composition, source, unit cell
Y2WO6 (P212121), experimental, "a = 5.233 Å, b = 8.591 Å, c = 20.84 Å, 13.01 Å³ per atom"
"C15H14BrNO4 (P1, 150 K)", experimental, 9.79 Å³ per atom
"LaYbO3 (Pnma, powder)", experimental, "a = 6.033 Å, b = 8.432 Å, c = 5.843 Å"
LiBiS2 (Fm-3m), experimental, a = 5.6 Å
RhSn4 (P3121), experimental, "a = 6.774 Å, c = 8.614 Å"
"LiMn2O4 (Fd-3m, powder)", experimental, a = 8.236 Å
TlCNO (I4/mcm), experimental, "a = 6.23 Å, c = 7.32 Å"
"CsDyCdSe3 (Cmcm, 153 K)", experimental, "a = 4.242 Å, b = 15.827 Å, c = 11.083 Å, 31.00 Å³ per atom"
Ca2Ge3Pd (P6/mmm), experimental, "a = 8.492 Å, c = 4.192 Å, 21.82 Å³ per atom"
"SiO2 (P42/mnm, powder)", experimental, "a = 4.179 Å, c = 2.665 Å"
"GaMo4Se8 (Imm2, 2 K)", experimental, "a = 7.156 Å, b = 7.22 Å, c = 10.165 Å, 20.20 Å³ per atom"
KPrTe2 (R-3m), experimental, a = 4.597 Å